The bandgap is 0 eV for YGa5Co, 3.8 eV for Sr2GaNbO6, 0 eV for YGa2, 2.35 eV for Ga4Pb4GeS12, 0.42 eV for FeGa2.724Al0.276, 1.4 eV for AgGa0.5In0.5Se2, 1.13 eV for CuGa0.25In0.75Se2, 2.28 eV for Cu0.645Ga0.615Ge0.38S2, 0 eV for Mn2Ga and 2.2 eV for BaCu3GaS4.